Sb1.97Cr0.03Te3 is a narrow-gap material with a forbidden gap of approximately 0.17 eV.

What is the forbidden gap of cesium bismuth telluride? It is approximately 0.1 eV.

Nickel ditelluride has no forbidden gap: it is a metal.

Cd0.9482Zn0.0518Te possesses a forbidden gap of 1.54 eV.

The forbidden gap of Mo6Te8 is 0 eV, as it is metallic.

It takes around 0.25 eV to lift an electron across the forbidden gap of ruthenium ditelluride (RuTe2).